Si4Al2O2N6 has a band gap of 6.2 eV.

What is the band gap of AlGe2? It has none, as it is a metal.

Ti2AlN is a metal, with no band gap.

AlAu4 has a band gap of 0 eV. It is a metal.

For Al, the band gap is zero.

LaAlGe has no band gap: it is a metal.